ZrTe2 (P-3m1, 298.15 K) | measured | standard entropy 124.2 J/(mol K)
Li2O (Fm-3m, 298.15 K) | measured | standard entropy 37.59 J/(mol K)
CsI (Pm-3m, 298.15 K) | measured | standard entropy 123.1 J/(mol K)
BeAlSiO4(OH) (P21/c, 298.15 K) | measured | standard entropy 89.09 J/(mol K)
Eu(HO)3 (P63/m, 298.15 K) | measured | standard entropy 119.9 J/(mol K)
CuAsS (Pnma, 298 K) | measured | standard entropy 109 J/(mol K)
TlCu3S2 (C2/m, 298 K) | measured | standard entropy 251.8 J/(mol K)
LiH2BrO (Cmcm, 298.15 K) | measured | standard entropy 112.4 J/(mol K)
Ga2S3 (Cc, powder, monoclinic ordered metal-deficient zinc blende, 298 K) | measured | standard entropy 142.8 J/(mol K)
Y2BaCuO5 (Pnma, ceramic, orthorhombic Pnma, 298 K) | measured | standard entropy 209.4 J/(mol K)
FeSe2 (Pnnm, 298.15 K) | measured | standard entropy 86.79 J/(mol K)
KAl(SO4)2 (P321, 298.15 K) | measured | standard entropy 204.7 J/(mol K)
HgSe (F-43m, give or take 1.5, at 298.15 K) | measured | standard entropy 98.4 J/(mol K)
FeTe2 (Pnnm, 298.15 K) | measured | standard entropy 100 J/(mol K)
PbWO4 (I41/a, 298.15 K) | measured | standard entropy 168.2 J/(mol K)
Y2O3 (Ia-3, 298.15 K) | measured | standard entropy 99.1 J/(mol K)
GeO2 (P3221, 298 K) | measured | standard entropy 55.29 J/(mol K)
Nd2O3 (P-3m1, 298.15 K) | measured | standard entropy 158.7 J/(mol K)
AlBr3 (P21/c, 298.15 K) | measured | standard entropy 180.2 J/(mol K)
Yb (Fm-3m, 298.15 K) | measured | standard entropy 59.9 J/(mol K)
Na3AlF6 (P21/c, 298.15 K) | measured | standard entropy 238.5 J/(mol K)
Sr2Ti(SiO4)2 (P4bm, powder, 298.15 K) | measured | standard entropy 252.6 J/(mol K)
GaN (P63mc, powder, 298 K) | measured | standard entropy 36.5 J/(mol K)
Zn2SiO4 (R-3, 298.15 K) | measured | standard entropy 131.4 J/(mol K)
K2MoO4 (C2/m, 298.15 K) | measured | standard entropy 199.3 J/(mol K)
CuS (P63/mmc, 298.15 K) | measured | standard entropy 67.4 J/(mol K)
Sn (Fd-3m, 298.15 K) | measured | standard entropy 44.1 J/(mol K)
Cu8GeSe6 (P63cm, 298 K) | measured | standard entropy 604.1 J/(mol K)
La(HO)3 (P63/m, 298.15 K) | measured | standard entropy 117.8 J/(mol K)
CdCl2 (R-3m, 298.15 K) | measured | standard entropy 115.3 J/(mol K)
BaSiF6 (R-3m, 295 K) | measured | standard entropy 163 J/(mol K)
NaAlSi2O6 (C2/c, 298.15 K) | measured | standard entropy 133.5 J/(mol K)